B2Mo (P6/mmm, polycrystal): Approximate largest Mo fraction x that dissolves in the hexagonal Cr1-xMoxB2 solid solution when hot-pressed at 1600-1800 degC, so that about 40% or more of the Mo in MoB2 must be replaced by Cr to give the single solid solution by measurement -> value 0.6 Mo fraction x in Cr1-xMoxB2